Energy gap
- In0.91Ga0.09As: 0.47 eV
- Tl₃AsS₄: 1.8 eV
- YZnAsO: 1.9 eV
- BaMn₂As₂: 0.86 eV